Experimental results

Task: give the experimental result for C6H11O2Br (P21/c, 200 K).
Answer: unit cell 9.80 Å³ per atom

Q: What unit cell has been measured for Sc6FeTe2 (P-62m, polycrystal, 295 K)?
A: c = 3.838 Å.

Task: give the experimental result for RbHoO2 (R-3m).
Answer: unit cell a = 3.46 Å, c = 19.4 Å, 16.76 Å³ per atom

Task: give the experimental result for Te2Br (Pnma).
Answer: unit cell a = 14.921 Å, b = 4.005 Å, c = 12.843 Å, 31.98 Å³ per atom

Q: What unit cell has been measured for Ni3.004Ge0.832Al0.164 (Pm-3m)?
A: a = 3.573 Å.

Q: What unit cell has been measured for PC2S2N3 (P-1)?
A: 19.10 Å³ per atom.

Q: What unit cell has been measured for Rb3BiO3 (P213)?
A: a = 8.755 Å.

Q: What unit cell has been measured for Mn2Co3Ge (P63/mmc)?
A: a = 4.803 Å, c = 7.739 Å.

Task: give the experimental result for Ca2YNbO6 (P21/c, powder).
Answer: unit cell a = 5.581 Å, b = 5.809 Å

Task: give the experimental result for HfNiSn (F-43m).
Answer: unit cell a = 6.083 Å

Q: What unit cell has been measured for BaAg2SnSe4 (I222, 298 K)?
A: a = 7.115 Å, b = 7.499 Å, c = 8.338 Å, 27.81 Å³ per atom.

Task: give the experimental result for NaAlSi2O6 (C2/c).
Answer: unit cell 10.03 Å³ per atom

Q: What unit cell has been measured for Ga3Co (P42/mnm)?
A: a = 6.23 Å, c = 6.431 Å, 15.60 Å³ per atom.

Q: What unit cell has been measured for Mn2InC10BrO10 (P-1)?
A: 16.71 Å³ per atom.

Task: give the experimental result for Sc3CoC4 (Immm, powder, orthorhombic high-temperature phase).
Answer: unit cell a = 3.395 Å, b = 4.373 Å, c = 11.993 Å

Task: give the experimental result for TiCu4 (Pnma).
Answer: unit cell a = 4.53 Å, b = 4.342 Å, c = 12.93 Å

Q: What unit cell has been measured for CrCoGe (P63/mmc, 300 K)?
A: a = 4.092 Å, c = 5.145 Å, 12.43 Å³ per atom.

Q: What unit cell has been measured for Hg2C2S3I4 (P21/c, 173 K)?
A: 29.33 Å³ per atom.

Task: give the experimental result for GdAgAs2 (Pnma, powder).
Answer: unit cell b = 3.958 Å

Q: What unit cell has been measured for ErTiTaO6 (Pbcn)?
A: a = 14.559 Å, b = 5.52 Å, c = 5.16 Å.

Task: give the experimental result for C11H7AuIN (P-1, 296 K).
Answer: unit cell 13.35 Å³ per atom

Task: give the experimental result for DyNiGe (Pnma, powder, 12 K).
Answer: unit cell a = 6.834 Å, b = 4.197 Å, c = 7.228 Å

Q: What unit cell has been measured for Cs2Ti2S9 (R3, 153 K)?
A: a = 13.52 Å, c = 19.784 Å, 26.77 Å³ per atom.

Q: What unit cell has been measured for Al9Co2 (P21/c)?
A: c = 8.556 Å.

Task: give the experimental result for NaCr2O4 (Pnma, powder, 300 K).
Answer: unit cell a = 9.016 Å, b = 2.913 Å, c = 10.414 Å

Task: give the experimental result for MoI3 (Pmmn, orthorhombic, dimerized chains, 295 K).
Answer: unit cell a = 12.318 Å, b = 6.409 Å, c = 7.118 Å

Q: What unit cell has been measured for LuAlO3 (Pnma)?
A: b = 7.305 Å.

Q: What unit cell has been measured for V2Te2O9 (Fdd2)?
A: a = 6.794 Å, b = 28.01 Å, c = 7.218 Å, 13.21 Å³ per atom.

Task: give the experimental result for Mg3As2 (Pn-3m).
Answer: unit cell a = 6.1 Å, 22.70 Å³ per atom

Task: give the experimental result for NaVOAsO4 (P21/c, powder, monoclinic, P21/c setting, 15 K).
Answer: unit cell a = 6.634 Å, b = 8.695 Å, c = 7.203 Å

Task: give the experimental result for H5C6INCl (P212121, 125 K).
Answer: unit cell a = 4.154 Å, b = 11.368 Å, c = 15.855 Å, 13.37 Å³ per atom

Task: give the experimental result for Rb2MnCl6 (Fm-3m, powder).
Answer: unit cell a = 9.82 Å